What is the band gap of cobalt(II) tantalate (CoTa₂O₆)? It is 3.22 eV.

Ta₄AlC₃ is a metal, with no band gap.

Bismuth tantalate has a 2.7 eV band gap.

What is the band gap of TaV₂? It has none, as it is a metal.

Copper(II) tantalate is characterized by a band gap of around 2.4 eV.

For tantalum mononitride (TaN), the band gap is zero.